compound	value (lab-measured) [1e4 cm-1]
Fe (Im-3m): Unscreened Drude plasma frequency of bcc iron in its ordinary ferromagnetic state (spins parallel); the value for that state alone, not a difference between magnetic orders	3.3